ZrIr2
Forbidden gap: 0 eV

SiZr3
Forbidden gap: 0 eV

ZrSe3
Forbidden gap: 1.1 eV

Zr0.8Ti0.2S3
Forbidden gap: 1.65 eV

Zr5Si3
Forbidden gap: 0 eV

Bi2Zr2O7
Forbidden gap: 2.27 eV